For Li3InP2, the bandgap is 1.99 eV.

Take the bandgap of LiF to be 13.7 eV.

The bandgap of Li2CdGeSe4 (2.5 eV) is narrower than that of Li3GaN2 (4.15 eV).